Bandgap
- Y3Ni: 0 eV
- Ta2NiS5: 0.27 eV